| Compound | Eg (eV) |
|---|---|
| Na8Pb2(Ge2S6)2 | 2.43 |
| ErAgGe | 0 |